In the laboratory, Ga12PdPr2 (P4/nbm, from magnetic measurements, on a single crystal) shows a Néel temperature of 18 K.
According to lab measurements, EuSi (Cmcm, by neutron diffraction, on a single crystal) has a Néel temperature of 62 K.
In the laboratory, Tb2CoGa8 (P4/mmm, of the Tb moments, from the heat capacity, on a single crystal, for Tb) shows a Néel temperature of 27.5 K.
In the laboratory, USO (P4/nmm) shows a Néel temperature of 55 K.
According to lab measurements, Pt2SnU2 (P42/mnm, roughly, by susceptibility, heat capacity and resistivity) has a Néel temperature of 15 K.
In the laboratory, Mn3(SeO3)3H2O (P-1, roughly, by magnetic susceptibility and neutron diffraction) shows a Néel temperature of 15 K.
In the laboratory, EuGa4 (I4/mmm, by magnetic susceptibility, on a single crystal) shows a Néel temperature of 16.4 K.
In the laboratory, MnInPd2 (Fm-3m, on a chemically ordered alloy) shows a Néel temperature of 142 K.